Ag is a metal, with no band gap.

Consider Cu0.88Ag0.1InTe2, which has a band gap of 0.96 eV.